Experimental results

[measured] TbV6Sn6 (P6/mmm, for Tb, 1.6 K): ordered moment = 9.4 μB
[measured] ErNi2B2C (I4/mmm, for Er): ordered moment = 7.2 μB